Laboratory data

Researchers measured SmAuAs2 (P4/nmm, powder) and found that its unit cell is a = 4.039 Å, c = 10.169 Å. When Li2ThN2 (P-3) is measured, the unit cell is a = 6.398 Å, c = 5.547 Å, 13.11 Å³ per atom. When Nb3.04Ge0.96 (Pm-3n) is measured, the unit cell is a = 5.142 Å. When CsDyZnTe3 (Cmcm, 153 K) is measured, the unit cell is a = 4.384 Å, b = 16.709 Å, c = 11.619 Å, 35.46 Å³ per atom.